Some typical values of the band-gap energy are 0 eV for U₂RhIn₈, 0 eV for PrB₂Rh₂C, 0 eV for BaRh₂P₂ and 0 eV for Rh₂Te.